Cu₂Sb has a band gap of 0 eV. It is a metal. Ge₃₈Sb₈I₈ is a semiconductor whose band gap is 1.16 eV. Sb₄Br₂O₅ and Ba₂DySbO₆ have band gaps of 3.4 and 4.52 eV, respectively. AgSbO₃ (ilmenite) exhibits a band gap of 2.4 eV. Na(FeSb₃)₄ is a metallic conductor, and has no band gap. Ag₃Sb is a metal (E_g = 0 eV). Sb₅O₇I (E_g = 3.3 eV) is a wide-gap material. Consider Ca6As1.01Sb0.99N2, which has a band gap of approximately 1.5 eV. Ca(ZnSb)₂ is a narrow-gap material with a band gap of approximately 0.26 eV.